In0.99Ga0.01As
Band-gap energy: 0.41 eV

ZnAs₂
Band-gap energy: 0.92 eV